Forbidden gap
- Mg2NiH4: 1.68 eV
- Cu6Si6O24H12: 3.8 eV
- C20H6F12N2S2: 2.91 eV
- LaH3: 1.87 eV